The band gap is 0 eV for NbP, 3.6 eV for SrTi(PO4)2, 1.0 eV for CdP4, 3.44 eV for InPS4, 0.3 eV for CeOs4P12 and 0 eV for MnP.